Reported measurements

When BaTiO3 (P4mm, along c, at room temperature, on a single crystal) is measured, the electric polarisation is 26 μC/cm².